K7TaAs4 (E_g = 1.8 eV) is a semiconductor.

For TaSb2, the energy gap is zero.

TaSSe has an energy gap of 0 eV. It is a metal.

The energy gap of SmTaO4 (3.68 eV) is narrower than that of Ba5Ta4O15 (3.9 eV).

What is the energy gap of Ta? It has none, as it is a metal.